| Material | E_g (eV) |
|---|---|
| Ba₃GeTeS₄ | 2.5 |
| Ge(BiTe₂)₂ | 0.2 |
| Pr₂TeO₆ | 3.7 |
| Se0.5Te0.5 | 0.75 |
| ZrGeTe₄ | 0.5 |
| Pb0.93Sn0.07Te | 0.16 |